The band gap in Ca3SiO amounts to about 0.87 eV. How wide is the band gap in CaI2? It's approximately 6.0 eV. CaBi2 is a metal, with no band gap. CaZn2N2 is a semiconductor with a band gap of 1.9 eV. CaCe2S4 possesses a band gap of approximately 2.15 eV. The valence and conduction bands of CaCuO2 are separated by about 1.5 eV.